IrI₃ is known to have a band gap of about 1.49 eV. Another example is SnI₂, with a band gap of about 2.4 eV. (TaSe₄)₂I has a 0.26 eV band gap. The accepted value for the band gap of K₂PtI₆ is about 1.36 eV. Take the band gap of Rb₂Au₂I₆ to be approximately 1.11 eV. Consider SbSI, which has a band gap of 1.84 eV.